C3H7NO2S
Band gap: 4.68 eV

HfS2
Band gap: 1.96 eV